Ga0.938In0.062As0.059Sb0.941
Band gap: 0.64 eV

CdGa2S2Se2
Band gap: 2.67 eV